Table 6. Bandgap of some solids
Material	E_g (eV)
DyNiSb	0.13
Ni2MnGa	0
CeNi	0
Y3Ni	0
NiCo2S4	0
UNi2In	0